The accepted value for the energy gap of Ag₂SeO₃ is around 3.72 eV.

LaOBr is an insulator with an energy gap of about 5.35 eV.

Ag₅IO₆ is characterized by an energy gap of around 1.4 eV.

The valence and conduction bands of Ba₃ScInO₅Cu₂S₂ are separated by 2.41 eV.